{"formula": "FeCo2Ge (Fm-3m, polycrystal): Curie temperature (ferromagnetic order) of the cubic Heusler solid solution Co2-xMnxFeGe with 5 Co atoms in 8 replaced by Mn (x = 1.25); 981 K is listed without Mn", "source": "experimental", "value [K]": 554}
{"formula": "MgB2 (P6/mmm, polycrystal): Superconducting transition temperature of MgB2 with 3% of the Mg replaced by Cr, down from 38.2 K in undoped MgB2 made the same way", "source": "experimental", "value [K]": 35.1}
{"formula": "Mn3Sn (P63/mmc, polycrystal): Curie temperature (ferromagnetic to paramagnetic) of Mn1.6Fe1.4Sn, with 46.7% of the Mn replaced by Fe", "source": "experimental", "value [K]": 394}
{"formula": "Ba(NiAs)2 (I4/mmm): Onset temperature on cooling of the structural transition of BaNi2As2 from tetragonal to the low-symmetry phase (indexed as triclinic) under 5.4 GPa; it is 135 K at ambient pressure", "source": "experimental", "value [K]": 110}
{"formula": "Cr2FeS4 (Fd-3m, polycrystal): Ferrimagnetic ordering (Néel) temperature with 8% of the Fe missing (nominal Fe0.92Cr2S4), down from 172 K in stoichiometric FeCr2S4", "source": "experimental", "value [K]": 169}
{"formula": "Co3(SnS)2 (R-3m): Ferromagnetic Curie temperature (moments along c) of an unsubstituted Co3Sn2S2 crystal, the x = 0 reference of the Co3Sn2S2-xSex series", "source": "experimental", "value [K]": 181.6}
{"formula": "Fe2O3 (R-3c): Magnetic ordering temperature (approximate) of corundum-type FeVO3, that is Fe2O3 with half of the Fe replaced by V (x = 0.5, both trivalent): the temperature up to which its small net (weakly ferromagnetic) moment persists on heating", "source": "experimental", "value [K]": 445}
{"formula": "Sm (R-3m): Temperature below which the cubic-site sublattice shows long-range magnetic (antiferromagnetic) order in a 500 nm thick (0001) Sm film", "source": "experimental", "value [K]": 12}
{"formula": "Ni (Fm-3m, polycrystal): Ferromagnetic Curie temperature of the fcc solid solution with 50% of the Ni replaced by Co (Ni0.5Co0.5); it is raised from 628 K in pure Ni, measured in the same work", "source": "experimental", "value [K]": 1117}
{"formula": "GeRu (P213): Magnetic ordering temperature (ferromagnetic or helimagnetic order) of RuGe with 2% of the Ru replaced by Co; undoped RuGe is diamagnetic and does not order", "source": "experimental", "value [K]": 5}
{"formula": "Cu2Te2Cl2O5 (P-4, powder): Néel temperature (incommensurate helical antiferromagnetic order) of undoped Cu2Te2O5Cl2, the reference for the Br-substituted samples", "source": "experimental", "value [K]": 18.2}
{"formula": "Cr2NiO4 (Fd-3m, powder): Temperature below which the cubic spinel distorts to tetragonal (Jahn-Teller transition) with 20% of the Ni replaced by Cu, raised from 317 K in undoped NiCr2O4", "source": "experimental", "value [K]": 403}
{"formula": "LaNiO3 (R-3c, powder): Lower bound on the temperature of the rhombohedral (R-3c) to cubic (Pm-3m) transition of LaNiO3: still rhombohedral, with no transition seen, on heating to this approximate temperature, the highest measured", "source": "experimental", "value [K]": 1150}
{"formula": "Nb5Se4 (I4/m): Superconducting transition temperature (superconducting order, seen in resistivity) of isostructural Nb5Se2S2, that is Nb5Se4 with half of its Se replaced by S, made at high pressure; higher than the 1.85 K of unsubstituted Nb5Se4 made at ambient pressure", "source": "experimental", "value [K]": 3.4}
{"formula": "InCo3N (Pm-3m, powder): Freezing temperature (about 10 K) of the spin-glass-like state of cubic antiperovskite InNCo3; field-cooled and zero-field-cooled magnetization and the decay of the remanence point to glassy freezing of the spins, and no long-range ferromagnetic or antiferromagnetic order is reported", "source": "experimental", "value [K]": 10}
{"formula": "CuGeO3 (Pmma): Néel temperature of the antiferromagnetic order induced in CuGeO3 by replacing 3.2% of the Cu (not Ge) with Zn", "source": "experimental", "value [K]": 4.1}